Table 9. Forbidden gap of some solids
Material	E_g (eV)
Re3Si5Y2	0
Fe2SiSe4	0.66
Pt2Si2Y	0
SiZr3	0
Ge0.8Si0.2	0.86
V3Si	0